Measured properties

Researchers measured Li2W2O7 (P-1, powder) and found that its melting point is 1008 K.
Researchers measured Sm2Zr2O7 (Fm-3m) and found that its melting point is 2836 K.
Researchers measured C11H7N (P21) and found that its melting point is 308.6 K.
When CsF (Fm-3m) is measured, the melting point is 976 K.
When NbMn2 (P63/mmc, polycrystal) is measured, the melting point is 1788 K.
When Ne (Fm-3m) is measured, the melting point is 24.6 K.
When HoBr3 (R-3) is measured, the melting point is 1192 K.
Researchers measured CdGeAs2 (I-42d) and found that its melting point is 943 K.
When SnS (Cmcm) is measured, the melting point is 1154 K.
When CsN3 (Pm-3m) is measured, the melting point is 583 K.
When NaS2 (I-42d) is measured, the melting point is 567 K.
When Er2S3 (P21/m, polycrystal) is measured, the melting point is 1935 K.
Researchers measured C28H34N2O2 (P21/c) and found that its melting point is 386 K.
When VB2 (P6/mmm) is measured, the melting point is 3020 K.
Researchers measured CrCl2 (Pnnm) and found that its melting point is 1093 K.
When KVO3 (Pbcm) is measured, the melting point is 790 K.